CsTaN₂
Band gap: 2.2 eV

Cu₃TaSe₄
Band gap: 2.35 eV

Cu₃TaS₄
Band gap: 2.75 eV

Ta₂Si
Band gap: 0 eV